SbTa3 has a band gap of 0 eV. It is a metal.

Ta2Re3 is metallic, so its band gap is 0 eV.

LiNb0.94Ta0.06O3 has a band gap of about 3.87 eV.

E_g(sodium tantalate (NaTaO3)) = 4.0 eV.

The band gap of TaGe0.5Si1.5 is 0 eV, as it is metallic.

GeTa3 is metallic, so its band gap is 0 eV.